The accepted value for the forbidden gap of CsZnPrTe₃ is approximately 2.12 eV. Another example is ZrTe₅, with a forbidden gap of 0.07 eV. How wide is the forbidden gap in Bi₂TeO₅? It's 3.21 eV. Nb₃Te is a metal (Eg = 0 eV).